Values from experiment

## AlN (P63mc, along c)
Lab-measured results
electronic permittivity: 4.35

## Bi0.3Y0.7VO4 (I41/amd)
Lab-measured results
electronic permittivity: 4.41

## InGa2N3 (P63mc)
Lab-measured results
electronic permittivity: 5.48

## KCoF3 (Pm-3m)
Lab-measured results
electronic permittivity: 2.18

## Ga2O3 (C2/m, beta (monoclinic), along b)
Lab-measured results
electronic permittivity: 3.607

## SrMnO3 (Pm-3m, ceramic, cubic perovskite, 300 K)
Lab-measured results
electronic permittivity: 7.6

## Sr3Ti2O7 (I4/mmm, powder)
Lab-measured results
electronic permittivity: 4.7

## NaV2O5 (Pmmn, along c, 300 K)
Lab-measured results
electronic permittivity: 3.9

## AlN (P63mc, film, along c)
Lab-measured results
electronic permittivity: 4

## SiO2 (P41212, in the basal plane)
Lab-measured results
electronic permittivity: 2.21

## CuO (C2/c, polycrystal)
Lab-measured results
electronic permittivity: 6.45

## Al0.5Ga0.5N (P63mc, in the basal plane)
Lab-measured results
electronic permittivity: 4.4

## Ge (Fd-3m)
Lab-measured results
electronic permittivity: 15.9

## YAlO3 (Pnma, orthorhombic distorted perovskite (Pbnm), along c, 300 K)
Lab-measured results
electronic permittivity: 3.7

## AlN (P63mc, in the basal plane)
Lab-measured results
electronic permittivity: 4.16

## SnO2 (P42/mnm, in the basal plane, on a single crystal)
Lab-measured results
electronic permittivity: 3.79

## RbI (Fm-3m)
Lab-measured results
electronic permittivity: 2.59

## MgSiP2 (I-42d, in the basal plane)
Lab-measured results
electronic permittivity: 7.423

## CuP2 (P21/c, film, monoclinic, 300 K)
Lab-measured results
electronic permittivity: 10.5

## SrFCl (P4/nmm, along c)
Lab-measured results
electronic permittivity: 2.645

## LiGaO2 (Pna21, along c, by spectroscopic ellipsometry)
Lab-measured results
electronic permittivity: 3.02

## AlN (F-43m, film)
Lab-measured results
electronic permittivity: 4.25